Table 9. Bandgap of some solids
Material	Eg (eV)
Ba3Sc2Ag2Se2O5	2.58
NaScTe2	1.2
ScNi2B2C	0
Sc3NiC4	0
ScPdSb	0.23
ScB2	0